Laboratory data

ThC (Fm-3m, polycrystal) by measurement -> melting point 2898 K
CoSi (P213, polycrystal) by measurement -> melting point 1719 K
MgTi2O5 (Cmcm) by measurement -> melting point 1953 K
NdBi (Fm-3m) by measurement -> melting point 2048 K
Pd (Fm-3m) by measurement -> melting point 1828 K
GdS (Fm-3m, polycrystal) by measurement -> melting point 2633 K
AsF3 (Pna21) by measurement -> melting point 267 K
CN6O (Pnma) by measurement -> melting point 289 K
BiVO4 (I41/a) by measurement -> melting point 1213 K
CrPtSi (Pnma, polycrystal) by measurement -> melting point 1509 K
MgHg (Pm-3m, polycrystal) by measurement -> melting point 897 K
C4H11NO2 (Im-3m) by measurement -> melting point 384 K
YbGa2 (P63/mmc) by measurement -> melting point 1373 K
UPb3 (Pm-3m) by measurement -> melting point 1493 K
CrPtGe (P63/mmc, polycrystal) by measurement -> melting point 1332 K
Nb (Im-3m) by measurement -> melting point 2750 K